Sr2TiO4 (I4/mmm, powder): Site taken by hydride substituting for oxygen in Sr2TiO4: refined amount of deuteride on the apical oxygen site, randomly mixed with oxide, in Sr2TiO3.91D0.14 (uncertainty 0.01); none was found on the equatorial site by measurement -> value 0.14 D atoms per formula unit